Reported measurements

Nd1.85Ce0.15CuO4 (I4/mmm, tetragonal T' structure) | measured | unit cell a = 3.945 Å, c = 12.044 Å
CsGdS2 (P63/mmc, 293 K) | measured | unit cell a = 4.115 Å, c = 16.014 Å, 29.35 Å³ per atom
LaGaO3 (Pnma) | measured | unit cell a = 5.486 Å, b = 7.764 Å, c = 5.514 Å, 11.74 Å³ per atom
Pb2CoWO6 (C2/m, powder, 250 K) | measured | unit cell b = 5.678 Å
Nd3Tl (Pm-3m) | measured | unit cell a = 4.922 Å, 29.81 Å³ per atom
Ho2SbO2 (I4/mmm, 293 K) | measured | unit cell a = 3.828 Å
EuS (Fm-3m) | measured | unit cell a = 5.969 Å, 26.58 Å³ per atom
Tl4PbTe3 (I4/mcm, tetragonal) | measured | unit cell a = 8.841 Å, c = 13.056 Å
PbF4 (I4/mmm, powder) | measured | unit cell c = 8.064 Å
K2PdC4S4N4 (P21/c, 200 K) | measured | unit cell 19.96 Å³ per atom
Ga2O3 (C2/m, beta (monoclinic), 300 K) | measured | unit cell a = 12.2 Å
Cu2Zn0.9Mn0.1SnS4 (I-4) | measured | unit cell a = 5.433 Å, c = 10.886 Å
C10H7IN2O (P-1, 293 K) | measured | unit cell 12.40 Å³ per atom
CeC2 (I4/mmm) | measured | unit cell a = 3.875 Å, c = 6.477 Å, 16.21 Å³ per atom
Ba0.1Sr0.87Eu0.03Al2O4 (P21) | measured | unit cell a = 8.48 Å, b = 8.854 Å, c = 5.165 Å
GaAgTe2 (I-42d) | measured | unit cell a = 6.29 Å, c = 11.94 Å
C4H2SSe (P-1, 293 K) | measured | unit cell 15.25 Å³ per atom
C13H8Br2O (Ccc2, 103 K) | measured | unit cell a = 7.224 Å, b = 26.596 Å, c = 6.012 Å, 12.03 Å³ per atom
HoCo2B2C (I4/mmm, 295 K) | measured | unit cell a = 3.5 Å
Ag2P2H2O7 (Fddd) | measured | unit cell a = 7.026 Å, b = 12.385 Å, c = 27.779 Å, 11.62 Å³ per atom
Te5O4F22 (I41/a) | measured | unit cell a = 9.816 Å, c = 20.341 Å, 15.81 Å³ per atom
LaAl0.1Ni0.9O3 (R-3c, 295 K) | measured | unit cell a = 5.444 Å, c = 13.14 Å
Bi2P3Se9 (P-1, 293 K) | measured | unit cell 26.32 Å³ per atom
KSbF6 (P42/mcm) | measured | unit cell a = 5.16 Å, c = 10.07 Å